Table 5. Energy gap of some solids
Material	$E_g$ (eV)
Zn0.07Ga0.93N0.93O0.07	2.89
hafnium chloronitride (HfNCl)	3.5
Ca6As1.01Sb0.99N2	1.5
SrSiN2	4.2